Some typical values of the band gap are 2.8 eV for CaMg1.42Zn0.58N2, 3.1 eV for CsHgNCl2O3, 2.02 eV for C18H42Bi2I9N3, 2.5 eV for KTaN2, 3.39 eV for Ga0.999Eu0.001N, 1.5 eV for Ca6As1.01Sb0.99N2, 1.1 eV for Ca6Sb0.94Bi1.06N2, 2.7 eV for Mg0.375Mn0.625GeN2, 4.01 eV for C8H22N2O20 and 8.12 eV for NH4Be2BO3F2.